Reported measurements

- Ca2Si (Pnma, for direct transitions, at an unstated temperature, by optical absorption, on a nanocrystalline film): optical gap (lab-measured) 0.9 eV
- Mo0.53W0.47S2 (P63/mmc, 1 layer, photoluminescence peak at ambient conditions): optical gap (lab-measured) 1.9 eV
- RbPb2Br5 (I4/mcm, powder, tetragonal layered, optical absorption spectroscopy): optical gap (lab-measured) 3.5 eV
- RbSc(SeO3)2 (P63mc, UV-vis diffuse reflectance, 298 K): optical gap (lab-measured) 4.9 eV
- Ag2SO4 (Fddd, at room temperature, by diffuse reflectance, on a polycrystalline sample): optical gap (lab-measured) 3.9 eV
- Ce2TeO2 (I4/mmm, roughly, at an unstated temperature, from a diffuse-reflectance Tauc plot, on a powder): optical gap (lab-measured) 2.1 eV
- PrLuSe3 (Cmcm, at an unstated temperature, by diffuse reflectance): optical gap (lab-measured) 1.6 eV
- Na3VS4 (P-421c, roughly, at an unstated temperature, by diffuse reflectance, on a powder): optical gap (lab-measured) 2.1 eV
- Mo0.69W0.31S0.62Se1.38 (P63/mmc, 1 layer, room-temperature photoluminescence peak): optical gap (lab-measured) 1.7 eV
- Ba5(BO3)3F (Pnma, orthorhombic, Sr5(BO3)3F type, optical absorption, 300 K): optical gap (lab-measured) 5.3 eV
- RbBe2BO3F2 (R32, UV absorption edge): optical gap (lab-measured) 8.2 eV
- EuTe (Fm-3m, roughly, at 1.8 K, by optical absorption, on a film): optical gap (lab-measured) 2.2 eV
- Ba3GeO (Pnma, at an unstated temperature, by diffuse reflectance, on a polycrystal): optical gap (lab-measured) 0.6 eV
- Sr3.996Eu0.004Al14O25 (Pmma, host absorption edge in VUV luminescence excitation, 4 K): optical gap (lab-measured) 6.3 eV
- Sr0.194Ca0.776La0.03SnO3 (Pnma, film, Transmission and reflection): optical gap (lab-measured) 4.7 eV
- Pr2O3 (P-3m1, at an unstated temperature, on a single crystal): optical gap (lab-measured) 3.9 eV